E_g(BaFe₂Se₃) = 0.25 eV.

The bandgap is 2.67 eV in PbFe0.5Nb0.5O3, against 0.06 eV in FeSi.

CeFe₉Si₄ is a metal, with no bandgap.